Measured properties

Researchers measured SiF4 (I-43m, from 122 to 159.6 K, from the measured vapour pressure) and found that its sublimation enthalpy is 26.3 kJ/mol.